The band gap is 9.4 eV for lithium chloride, 2.72 eV for CsPbBr1.5Cl1.5, 2.83 eV for Cs3Sb1.48Bi0.52Cl9, 4.39 eV for CuAlBr₃Cl, 1.81 eV for Bi₄ClI₃O₄, 8.5 eV for potassium chloride, 2.7 eV for niobium(V) chloride, 1.45 eV for CuSe₂Cl, 2.87 eV for La₅As₂S₉Cl₃ and 3.33 eV for Cs2SnBr4.25Cl1.75.